Reported measurements

SiC (P63mc, 4H, longitudinal) was studied experimentally, and its electron mass equals 0.58 m_e. As measured, Bi2Se3 (R-3m, in the basal plane) is found to have an electron mass of 0.15 m_e. InSe (R3m, layered, along c) was studied experimentally, and its electron mass equals 0.081 m_e.